K₂CdSnS₄
Gap: 2.2 eV

Gd₂SO₂
Gap: 4.6 eV

LaS1.86Se0.14
Gap: 2.5 eV

K₂Sn₂S₈
Gap: 2.16 eV

Ce₄Si₃S₁₂
Gap: 2.38 eV

SrHgSnS₄
Gap: 2.72 eV